Reported measurements

Cs2I4O11 (P21/c, 293 K) | lab-measured | unit cell 19.29 Å³ per atom
MnPt (P4/mmm, powder) | lab-measured | unit cell c = 3.67 Å
PrMnSbO (P4/nmm) | lab-measured | unit cell a = 4.187 Å, c = 9.46 Å
Na3HS2O8 (P21/c) | lab-measured | unit cell 12.90 Å³ per atom
C22H20N2O3 (P1, 150 K) | lab-measured | unit cell 9.76 Å³ per atom
C4H12PO6N (P21) | lab-measured | unit cell 8.89 Å³ per atom
La2H1.6Se (P-3m1, 298 K) | lab-measured | unit cell a = 4.127 Å, c = 6.873 Å
Dy2Al6Si4Pt (R-3m, 293 K) | lab-measured | unit cell a = 4.15 Å, c = 50.64 Å, 19.37 Å³ per atom
CsErS2 (R-3m) | lab-measured | unit cell a = 4.039 Å, c = 24.017 Å
Ca4Bi2O (I4/mmm) | lab-measured | unit cell a = 4.719 Å
Sm7BP2O17 (P21/c, 293 K) | lab-measured | unit cell 13.24 Å³ per atom
LaRhZn (Pnma) | lab-measured | unit cell a = 7.385 Å, b = 4.065 Å, c = 16.565 Å
USb (Fm-3m, 300 K) | lab-measured | unit cell a = 6.191 Å
LiV2O4 (Fd-3m, normal cubic spinel, 193 K) | lab-measured | unit cell a = 8.238 Å
LiB3O5 (Pna21, 148 K) | lab-measured | unit cell a = 8.452 Å, b = 7.387 Å, c = 5.202 Å, 9.02 Å³ per atom
LuNi5 (P6/mmm) | lab-measured | unit cell a = 4.832 Å
LiOsO3 (R-3c, powder, 300 K) | lab-measured | unit cell a = 5.064 Å, c = 13.211 Å
CoC4N14H6 (P-1, 293 K) | lab-measured | unit cell 10.53 Å³ per atom
Ti8O15 (P-1) | lab-measured | unit cell 10.51 Å³ per atom
Ni2B (I4/mcm, powder) | lab-measured | unit cell a = 4.977 Å, c = 4.235 Å
GeH12N4F8 (Pccn, 293 K) | lab-measured | unit cell a = 5.408 Å, b = 13.721 Å, c = 10.832 Å, 8.04 Å³ per atom
SiO2 (P42/mnm, 300 K) | lab-measured | unit cell a = 4.181 Å, c = 2.667 Å, 7.77 Å³ per atom
Ce3InO0.87 (Pm-3m) | lab-measured | unit cell a = 4.997 Å
La(Sb3Ru)4 (Im-3) | lab-measured | unit cell a = 9.273 Å
Ca4Al6WO16 (I-43m) | lab-measured | unit cell a = 9.29 Å, 14.85 Å³ per atom
VH17C4S4O20F12 (P-1) | lab-measured | unit cell 11.00 Å³ per atom
Gd1.95Ca0.05Zr2O6.975 (Fm-3m, doped, defect fluorite, 295 K) | lab-measured | unit cell a = 5.266 Å
SnS (Pnma) | lab-measured | unit cell a = 11.32 Å, b = 4.05 Å, c = 4.242 Å, 24.31 Å³ per atom
C6ON2S4F (Cmc21, 293 K) | lab-measured | unit cell a = 6.301 Å, b = 7.921 Å, c = 15.916 Å, 14.19 Å³ per atom
C4H4NO (C2/c, 133 K) | lab-measured | unit cell 9.38 Å³ per atom
K2VAgSe4 (Fddd) | lab-measured | unit cell a = 5.972 Å, b = 13.302 Å, c = 23.099 Å, 28.67 Å³ per atom
LiBr (Fm-3m, film, 298 K) | lab-measured | unit cell a = 5.515 Å